Another example is Zn0.07Ga0.93N0.93O0.07, with a bandgap of 2.89 eV. The bandgap in Bi2TeO5 amounts to about 3.21 eV.